Scandium tribromide is known to have a band gap of approximately 3.5 eV.

Scandium (Sc) has no band gap: it is a metal.